Take the band gap of Sr3SbN to be about 1.15 eV. What is the band gap of Sn2SbSe2I3? It is 1.22 eV. For TlSbSe2, E_g = 0.82 eV. With a band gap of 0.09 eV, Sb2Se1.5Te1.5 is a narrow-gap material. Lanthanum antimonide (LaSb) is metallic, so its band gap is 0 eV. Gold diantimonide (AuSb2) is a metal, with no band gap. The accepted value for the band gap of Tl3SbS3 is 1.8 eV. Gd2InSbO7 (E_g = 2.9 eV) is a semiconductor. The band gap of Ge38Sb8I8 is 1.16 eV. For DyNiSb, the band gap is around 0.13 eV.